PdSSe is a semiconductor with a bandgap of around 0.65 eV.

With a bandgap of about 1.78 eV, GaTe0.6Se0.4 is a semiconductor.

Na6ZnSe4 exhibits a bandgap of approximately 3.0 eV.

The valence and conduction bands of SnZrSe3 are separated by around 1.07 eV.

Mo4Ru2Se8 is a semiconductor. Its bandgap is 1.3 eV.

The accepted value for the bandgap of Al0.28In1.72Se3 is approximately 2.0 eV.

BaGdCuSe3 has a 1.96 eV bandgap.

Another example is Cu2BaSnSe4, with a bandgap of 1.72 eV.

Nb3Se4 is a metal, with no bandgap.

Eg(CsCdGdSe3) = 2.6 eV.